Table 2. Band gap of some solids
Material	E_g (eV)
V₃PN	0
BeGeN₂	4.9
Nb₄N₃	0
Zn0.9Ga0.1N0.1O0.9	2.82